Nb₃Ag has a band gap of 0 eV. It is a metal. Another example is Ca₂Nb₂O₇, with a band gap of 4.3 eV. Nb₃Cl₈ possesses a band gap of approximately 1.12 eV. What is the band gap of Nb₂Pt? It has none, as it is a metal. NbRu₃ is metallic, so its band gap is 0 eV. What is the band gap of Nb₄AlC₃? It has none, as it is a metal. Nb₃Bi is a metal, with no band gap. Nb₃Br₈ has a 0.37 eV band gap. Nb is metallic, so its band gap is 0 eV. Another example is BaNbO₂N, with a band gap of around 1.7 eV.